Measured properties

## RbC8 (Fddd): Linear compressibility of RbC8 along c (across the graphite layers) under hydrostatic pressure up to about 1 GPa, -(1/c) dc/dP; positive means the layer spacing shrinks
Experimental results
value: 2.42 1e-12 cm2/dyn